Laboratory data

- La2Co16.7Ta0.3 (R-3m): unit cell (measured) a = 8.51 Å, c = 12.35 Å
- C5H2N4Cl2 (P212121, 120 K): unit cell (measured) a = 5.572 Å, b = 9.582 Å, c = 13.159 Å, 13.51 Å³ per atom
- Sr2Nb5O9 (P4/mmm, 293 K): unit cell (measured) a = 4.141 Å, c = 12.04 Å, 12.90 Å³ per atom
- VSi2 (P6422): unit cell (measured) a = 4.573 Å, c = 6.374 Å, 12.82 Å³ per atom
- Er3InN (Pm-3m): unit cell (measured) a = 4.737 Å, 21.25 Å³ per atom
- Sr3TbRhO6 (R-3c, powder): unit cell (measured) a = 9.766 Å, c = 11.381 Å
- AsPd5 (C2): unit cell (measured) 14.81 Å³ per atom
- C2H2O3N4 (P21/c, 100 K): unit cell (measured) 10.23 Å³ per atom
- YbAu3Al7 (R-3c, 293 K): unit cell (measured) a = 8.027 Å
- Y1.4La0.6Ni7 (R-3m, 3-layer polytype): unit cell (measured) a = 4.993 Å, c = 36.412 Å
- PbTiO3 (I4/m, powder, 293 K): unit cell (measured) a = 12.385 Å, c = 3.82 Å
- CsCrCl3 (P63mc): unit cell (measured) a = 7.256 Å, c = 6.224 Å, 28.38 Å³ per atom
- BaZnF4 (Cmc21, 10 K): unit cell (measured) a = 4.191 Å, b = 14.513 Å, c = 5.836 Å, 14.79 Å³ per atom
- ErSb2O4Cl (P4212): unit cell (measured) a = 7.713 Å
- Na4H6Se2O11 (Fdd2, 100 K): unit cell (measured) a = 8.63 Å, b = 35.206 Å, c = 6.753 Å, 11.15 Å³ per atom
- C19H15NO6S4 (P-1, 300 K): unit cell (measured) 11.40 Å³ per atom